Na₂Te₃Mo₃O₁₆ (E_g = 2.95 eV) is a semiconductor.

The conduction band of ZnCd₃O₄ lies 2.8 eV above its valence band.

Bi₄Ti₃O₁₂'s band gap is 3.1 eV.

Gd₄O₄Se₃ possesses a band gap of 1.46 eV.

In(OH)₃ is an insulator whose band gap is 5.15 eV.

Nb₃O₇F is known to have a band gap of around 3.39 eV.